Table 5. Bandgap of some solids
Material	E_g (eV)
BaNi2As2	0
BaSnS2	2.4
BaIn2O4	2.8
BaRu2As2	0